| Crystal | $E_g$ (eV) |
|---|---|
| Gd₂CuO₄ | 1.41 |
| Gd₂SO₂ | 4.6 |
| Gd1.05Sc0.95Se3 | 1.2 |
| Si0.046Ge0.945Sn0.009 | 0.7 |
| KLaGeS₄ | 3.4 |
| Ge0.825Sn0.175 | 0.38 |
| Cs₂ZnGe₃S₈ | 3.32 |
| GeS | 1.65 |
| Mn₅Ge₃ | 0 |
| HfGeTe₄ | 0.6 |